Measured properties

[lab-measured] LiYF4 (I41/a): elastic constant C16 = -7.7 GPa